Li2B4O7 (I41cd, in the basal plane) | experimental | static permittivity 8.9